By experiment, one obtains for CaC6 (R-3m, rhombohedral stage-1 intercalation compound, 5 K) a highest zone-centre phonon of 1510 cm⁻¹. By experiment, one obtains for K2V3O8 (P4bm, fresnoite) a highest zone-centre phonon of 972 cm⁻¹. By experiment, one obtains for Ca3WO6 (P21/c, polycrystal) a highest zone-centre phonon of 810 cm⁻¹. Measurements on Sn3O4 (P21/c, film, monoclinic, 295 K) yield a highest zone-centre phonon of 700 cm⁻¹. By experiment, one obtains for Nb3Sb (Pm-3n, 283 K) a highest zone-centre phonon of 257 cm⁻¹. By experiment, one obtains for Na2Ca2(CO3)3 (Amm2, 295 K) a highest zone-centre phonon of 1510 cm⁻¹. Measurements on Bi2Se1.5Te1.5 (R-3m, rhombohedral tetradymite, mixed Se/Te outer layers) yield a highest zone-centre phonon of 161 cm⁻¹. By experiment, one obtains for K2Ca(CO3)2 (R-3m) a highest zone-centre phonon of 1400 cm⁻¹. By experiment, one obtains for C2H8MgN2O4S2 (P21/c, powder) a highest zone-centre phonon of 3510 cm⁻¹. Measurements on FeF2 (P42/mnm) yield a highest zone-centre phonon of 496 cm⁻¹. By experiment, one obtains for YbFe4Sb12 (Im-3) a highest zone-centre phonon of 267 cm⁻¹. Measurements on InSb (F-43m, zincblende, 300 K) yield a highest zone-centre phonon of 180 cm⁻¹.